The band-gap energy is 2.35 eV for BaSn2S5, 0.64 eV for Ba2Cr4GeSe10, 3.71 eV for BaBiClO2 and 0.15 eV for barium iridium trioxide.